Researchers measured TeAuI (P21/c) and found that its unit cell is a = 7.313 Å, b = 7.624 Å, c = 7.255 Å.
Researchers measured LaCuSe2 (P21/c, 153 K) and found that its unit cell is a = 6.814 Å, b = 7.582 Å, c = 7.205 Å.
Researchers measured ZnO (P63mc, nanostructure) and found that its unit cell is a = 3.243 Å, c = 5.199 Å.
When Na3MgC2BrO6 (Fd-3m) is measured, the unit cell is a = 14.17 Å, 13.68 Å³ per atom.
Researchers measured C6H4N2O (C2/m, 173 K) and found that its unit cell is 9.90 Å³ per atom.
Researchers measured SrSi1.9646Ga0.0354 (P4132, 295 K) and found that its unit cell is a = 6.538 Å.
Researchers measured PrCuSeO (P4/nmm) and found that its unit cell is a = 4.004 Å, c = 8.733 Å.
Researchers measured CsS (Pm-3m) and found that its unit cell is a = 4.291 Å, 39.50 Å³ per atom.